The valence and conduction bands of Zn₄B₆O₁₃ are separated by approximately 5.8 eV.

B₆Th has a band gap of 0 eV. It is a metal.

ThB has no band gap: it is a metal.

The band gap of CsB₃O₅ is approximately 7.42 eV.

LaIn₄Au₂ has no band gap: it is a metal.

Ti₃Au is a metal ($E_g$ = 0 eV).